$E_g$(Ca2NiOsO6) = 0.33 eV. The conduction band of RbCaF3 lies 10.9 eV above its valence band. Ca2Si and Ca5(PO4)2(SiO4) have band gaps of 0.9 and 5.16 eV, respectively.